Values from experiment

formula, source, unit cell
V2Cu2O7 (C2/c), experimental, "a = 7.682 Å, b = 8.045 Å, c = 10.113 Å"
NaVO3 (Pnma), experimental, "a = 14.147 Å, b = 3.65 Å, c = 5.364 Å, 13.85 Å³ per atom"